Table 9. Band gap of some solids
Material	$E_g$ (eV)
As₃Pd₅	0
Ga0.832In0.168As0.134Sb0.866	0.56
NiAs	0
LiAsSe₂	1.06